Measured properties

By experiment, one obtains for Cu1.88Mn0.74Fe0.38BO5 (P21/c, monoclinic ludwigite, 300 K) a unit cell of a = 3.14 Å, b = 12.03 Å, c = 9.47 Å.
Measurements on Ce0.6Sm0.4O1.8 (Ia-3, hybrid fluorite/C-type superstructure) yield a unit cell of a = 10.9 Å.
By experiment, one obtains for C26H12N4S2 (P-1, 294 K) a unit cell of a = 7.21 Å, b = 8.01 Å, c = 9 Å.
Measurements on Hf4.8V0.2Ge3 (P63/mcm) yield a unit cell of a = 7.94 Å, c = 5.55 Å.